Reported measurements

| compound | unit cell, lab-measured |
|---|---|
| YInAu (P-62m) | a = 7.69 Å, c = 3.91 Å, 22.2 Å³ per atom |
| Cu1.97Zn0.98Ge0.09Si0.93Se4 (Pc) | b = 6.74 Å |